The band gap of CsPbBr2.7Cl0.3 (2.36 eV) is narrower than that of CsSn2Br5 (3.3 eV). Cs3Bi2Br9 has a 2.54 eV band gap. The conduction band of C16H24Br2Cl2CuN2 lies about 2.09 eV above its valence band. KPb2Br5 is characterized by a band gap of around 4.12 eV. Cs3Bi2Br4.44I4.56 (Eg = 2.13 eV) is a semiconductor.